| formula | value [GPa], measured |
|---|---|
| CePt3Si (P4mm, tetragonal, non-centrosymmetric): antiferromagnetic to paramagnetic critical pressure | 0.6 |
| BaO2 (I4/mmm, powder): Approximate pressure at which tetragonal I4/mmm BaO2 transforms, reversibly, to the orthorhombic Cmmm phase on compression at room temperature without a pressure medium (the two phases coexist there) | 37 |